UGa₃
Energy gap: 0 eV

Ga2Se0.6Te2.4
Energy gap: 1.2 eV